CuIr2S4 and Sr0.95Ti0.95Cu0.05O3 have band gaps of 0.15 and 3.27 eV, respectively.

The band gap of Cu3BiS3 is approximately 1.2 eV.

How wide is the band gap in LiCu3TiSe4? It's approximately 1.86 eV.

The band gap in Cu3LuS3 amounts to around 1.5 eV.

RbCuZrSe3 is a semiconductor. Its band gap is around 0.95 eV.